As measured, La2Mn2Se2O3 (I4/mmm, powder, for Mn, 12 K) is found to have an ordered moment of 4.2 μB.
RbCoCl3 (P63/mmc, powder, for Co, 1.5 K) was studied experimentally, and its ordered moment equals 3.2 μB.
As measured, Nd0.97MnAsO0.95F0.05 (P4/nmm, doped, ZrCuSiAs type tetragonal, for Mn, 4 K) is found to have an ordered moment of 3.8 μB.
As measured, Co3FeN (Pm-3m, film, 10 nm, for Co, 300 K) is found to have an ordered moment of 1.6 μB.
Nd2MnGaO6 (Pnma, for Mn, 5 K) was studied experimentally, and its ordered moment equals 2.8 μB.
As measured, CoV2O6 (C2/m, including a large orbital part, at 4 K, by neutron diffraction, on a powder, for Co) is found to have an ordered moment of 4.8 μB.
ErMn6Sn6 (P6/mmm, at 5 K, by neutron diffraction, on a single crystal, for Er) was studied experimentally, and its ordered moment equals 8 μB.
HoCo2Si2 (I4/mmm, powder, for Ho, 4.2 K) was studied experimentally, and its ordered moment equals 10 μB.
NaFeF3 (Pnma, at 2 K, by neutron diffraction, on a powder, for Fe) was studied experimentally, and its ordered moment equals 4.2 μB.
As measured, BaCr2As2 (I4/mmm, powder, ThCr2Si2 type tetragonal, for Cr, 2 K) is found to have an ordered moment of 1.9 μB.
SmFeAsO (P4/nmm, roughly, at a low temperature, by neutron diffraction, for Sm) was studied experimentally, and its ordered moment equals 0.6 μB.
As measured, Cr2HgS4 (Fd-3m, powder, for Cr, 1.5 K) is found to have an ordered moment of 2.7 μB.